With a bandgap of approximately 2.0 eV, CsEuAsS3 is a semiconductor.

HgEuGeSe4 is characterized by a bandgap of about 1.97 eV.

KEuGeS4 exhibits a bandgap of approximately 1.71 eV.

Eu is metallic, so its bandgap is 0 eV.